Table 7. Band gap of some solids
Material	E_g (eV)
CsZnGdTe3	2.12
Cd0.9716Zn0.0284Te	1.53
ZnO	3.35
BaZnSnSe4	1.88
Zn3As2	0.93
Sr2ZnCu2(SO)2	2.7
SrZnSnSe4	2.14
Eu2ZnGe2S6O	2.35
LaZnAsO	1.5
Li0.2Zn0.8Ge1.2Ga0.8N3	3.16